Values from experiment

formula & method & Néel temperature [K] \\
\hline
CFe2Si2Tm2 (C2/m, give or take 0.3, of the Tm moments, on a polycrystal, for Tm) & experiment & 2.6 \\
LiYbF4 (I41/a, by ac susceptibility, on a single crystal) & experiment & 0.13 \\
Ba2FeBiS5 (Pnma, by neutron diffraction, on a powder) & experiment & 35 \\
BaFe2S3 (Cmcm, one of several that range from 105 to 124 K, by magnetic susceptibility, on a single crystal) & experiment & 119 \\
Mn2P (P-62m, by resistivity and magnetic susceptibility, on a single crystal) & experiment & 103 \\
Er(FeGe)2 (I4/mmm, of the Er moments, by magnetisation and heat capacity, on a single crystal, for Er) & experiment & 2.5 \\
DyCrO3 (Pnma, of the Cr moments, from the magnetisation, on a powder, for Cr) & experiment & 145 \\
LaFe3B4O12 (R32, by magnetisation and heat capacity, on a polycrystal) & experiment & 22 \\